Tungsten phosphide (WP) is a metallic conductor, and has no gap.

E_g(Mo0.91W0.09Te2) = 0.98 eV.

Take the gap of sodium tetratungstate to be 3.1 eV.

For tungstyl chloride, the gap is around 2.8 eV.